BaTiO3 (R3m): Critical fraction x of Ba replaced by Ca in Ba1-xCaxTiO3 above which the ferroelectric rhombohedral (R3m) phase is no longer the ground state: the measured orthorhombic-rhombohedral transition temperature falls with x and extrapolates to 0 K here (square-root fit) | lab-measured | value 0.18 Ca fraction x on the Ba site